compound & method & value [muB per transition-metal atom] \\
\hline
Mn2AlB2 (Cmmm, 5 K): Net saturation moment at 5 K, averaged over Mn and Fe atoms, with 79% of the Mn replaced by Fe & experiment & 0.93 \\
Mn2AlB2 (Cmmm, powder, 2 K): Saturation moment at 2 K per transition-metal atom, with all of the Mn replaced by Fe (Fe2AlB2) & experiment & 1.19 \\